Y0.667Cu3Ti4O12
Bandgap: 1.8 eV

Pb₂Ge(SeO₃)₄
Bandgap: 4.1 eV